For CuTe2Br, E_g = 1.2 eV.

NaCu2O2 is characterized by a band gap of 2.25 eV.

Cu2O is a semiconductor. Its band gap is around 2.1 eV.

Cu0.65Ga0.615Ge0.375S2 is a semiconductor. Its band gap is 2.36 eV.